Task: give the experimental result for Tl4SiS4 (Cc).
Answer: unit cell a = 12.52 Å, b = 11.24 Å, c = 7.57 Å

Q: What unit cell has been measured for Sc0.93V0.07N0.87O0.11 (Fm-3m, along c)?
A: a = 4.51 Å.

Q: What unit cell has been measured for Li3HS (Pm-3m, powder, cubic antiperovskite, 300 K)?
A: a = 3.85 Å.

Q: What unit cell has been measured for K2PbO3 (P63/mcm)?
A: a = 5.96 Å, c = 12.39 Å, 15.9 Å³ per atom.

Task: give the experimental result for SmFeAsO (P4/nmm, powder, 293 K).
Answer: unit cell a = 3.95 Å, c = 8.5 Å

Q: What unit cell has been measured for CuAlS2 (I-42d)?
A: a = 5.33 Å, c = 10.44 Å.

Q: What unit cell has been measured for CeFe4As12 (Im-3)?
A: a = 8.3 Å.

Q: What unit cell has been measured for C34H28N4 (C2/m, 296 K)?
A: b = 6.84 Å.